The band gap is 3.7 eV for MgTiO3, 0 eV for Ti2S, 3.02 eV for Sr0.95La0.05TiO3 and 3.7 eV for BaTi4O9.